SnO2 (P42/mnm, along c) by measurement -> electronic permittivity 4.175
SiC (F-43m, 3C (beta, cubic zinc blende)) by measurement -> electronic permittivity 6.49
YbF3 (Pnma, along b, 295 K) by measurement -> electronic permittivity 2.367
MnS (Fm-3m, powder) by measurement -> electronic permittivity 6.8